| Crystal | Bandgap (eV) |
|---|---|
| PRhTa | 0 |
| Hf2Rh | 0 |
| Zr75Rh25 | 0 |
| LaRhSi2 | 0 |
| Nb3Rh | 0 |
| Cr3Rh | 0 |